BaBrI
Bandgap: 5.58 eV

Au₅Ba
Bandgap: 0 eV